Values from experiment

Experiments find that CaTe3O8 (C2/c) has a unit cell of 13.37 Å³ per atom.
Experiment gives Rb2TaBr6 (Fm-3m, 296 K) a unit cell of a = 10.62 Å.
Experiments find that SmLaNi7 (R-3m, 3-layer polytype, powder) has a unit cell of a = 5.025 Å, c = 36.696 Å.
Experiment gives Ba2ScTaO6 (Fm-3m, powder) a unit cell of a = 8.226 Å.
Experiment gives Ba2Cd (I4/mmm) a unit cell of a = 4.272 Å, c = 15.2 Å, 46.23 Å³ per atom.
Experiments find that CrI3 (C2/m, 295 K) has a unit cell of a = 6.87 Å, b = 11.89 Å, c = 6.98 Å.
Experiments find that Sc2W3O12 (Pbcn, 11 K) has a unit cell of a = 13.318 Å, b = 9.591 Å, c = 9.683 Å, 18.19 Å³ per atom.
Experiments find that TlGaSe2 (C2/c, monoclinic layered) has a unit cell of a = 10.772 Å, b = 10.771 Å, c = 15.636 Å.